The bandgap is 5.1 eV for CdSiO3 and 1.43 eV for Ba4SiSb2Se11.